LBO (LiB3O5) exhibits a gap of approximately 7.78 eV. How wide is the gap in Cd12Ge17B8O58? It's 4.27 eV. LuCo3B2 has no gap: it is a metal. BaAlBO3F2 is an insulator with a gap of 7.52 eV.